Table 1. Band gap of some solids
Material	Eg (eV)
SbI₃(S₈)₃	2.52
Al0.2Ga0.8Sb	0.94
NiSbS	0
Nb₃Sb	0
Si₂Sb₂Te₅	0.62
La₄Sb₃	0
Ba₂InSbSe₅	1.92
BaPt₂Sb₂	0
Sb2Se1.5Te1.5	0.09
Na₂KSb	1.0